Band-gap energy
- RhSeCl: 1.4 eV
- Cd4SiSe6: 1.95 eV
- lead monoselenide: 0.27 eV
- trinickel tetraselenide: 0 eV
- Ce2SiS5: 2.34 eV
- SrAlSi: 0 eV